Cu2HgSnSe4's band gap is 0.17 eV.

BaHgSnSe4 is a semiconductor. Its band gap is 1.98 eV.

SnMo6S6Se2 is metallic, so its band gap is 0 eV.

Cu2.05Mn0.98Sn0.99Se4 is characterized by a band gap of approximately 1.21 eV.